Consider InGaZn9O12, which has a band gap of 3.02 eV.

Consider Zn2SiO4, which has a band gap of around 5.4 eV.

Ag2ZnSiS4 is a wide-gap material. Its band gap is around 3.28 eV.

Cu2.10Zn1.02Ge0.77Si0.20Se4 possesses a band gap of 1.41 eV.

For Zn4In2S7, $E_g$ = 2.79 eV.

It takes 0.27 eV to lift an electron across the band gap of Sr(ZnSb)2.